ZnGa2Se4 exhibits a gap of 2.2 eV. Another example is AgGaSnSe4, with a gap of 1.7 eV. CeGa2 is metallic, so its gap is 0 eV. Ho3GaS6 is a wide-gap material. Its gap is 3.03 eV. The gap of LaGa2 is 0 eV, as it is metallic. UGa2 is metallic, so its gap is 0 eV. The valence and conduction bands of GaP0.2As0.8 are separated by around 1.65 eV. Ga3Zr has a gap of 0 eV. It is a metal. The gap of Ga2.25As0.75Se2.25 is around 1.7 eV. AgGaSiSe4 has a gap of 2.63 eV.